Reported measurements

V2GeC (P63/mmc, powder) | measured | unit cell a = 3.003 Å, c = 12.256 Å
Pb0.33Cd0.541Sr0.129F2 (Fm-3m) | measured | unit cell a = 5.641 Å
PNF2 (Cmc21) | measured | unit cell a = 8.69 Å, b = 5.38 Å, c = 4.86 Å, 14.20 Å³ per atom
La(HO)3 (P63/m, powder) | measured | unit cell a = 6.542 Å, c = 3.862 Å
TeO2 (Pbca) | measured | unit cell a = 5.5 Å, b = 5.59 Å, c = 11.75 Å, 15.05 Å³ per atom
RbBaScSi3O9 (P21/c) | measured | unit cell 14.05 Å³ per atom
CsLaS2O8 (P21/c) | measured | unit cell 15.53 Å³ per atom
NaGaSi2O6 (C2/c, 145 K) | measured | unit cell 10.40 Å³ per atom
LiH8C4ClO2 (P212121, 120 K) | measured | unit cell a = 7.123 Å, b = 7.75 Å, c = 11.403 Å, 9.84 Å³ per atom
VPbO3 (P4mm, 293 K) | measured | unit cell a = 3.8 Å, c = 4.67 Å, 13.49 Å³ per atom
Na2Gd2MgSi4O12F2 (P21/c) | measured | unit cell 12.16 Å³ per atom
In0.539Nb3Te4 (P63/m) | measured | unit cell a = 10.677 Å, c = 3.657 Å
La1.90Sr0.10CuO4 (I4/mmm) | measured | unit cell a = 3.792 Å, c = 13.263 Å
RbEuS2 (R-3m) | measured | unit cell a = 4.126 Å, c = 22.89 Å
Rb2U3I4O20 (P-1) | measured | unit cell 16.90 Å³ per atom
MgSiO3 (Pnma) | measured | unit cell a = 4.929 Å, b = 6.897 Å, c = 4.775 Å, 8.12 Å³ per atom